Pb₁₄As₆S₂₃'s band gap is about 1.38 eV. RbEuAsS₃ exhibits a band gap of 2.0 eV. The band gap of NaSn₂As₂ is 0 eV, as it is metallic. InAs0.66P0.34 is a semiconductor. Its band gap is 0.7 eV. Cd3As1.32P0.68 is a narrow-gap material with a band gap of 0.23 eV. CeRh₂As₂ is a metallic conductor, and has no band gap.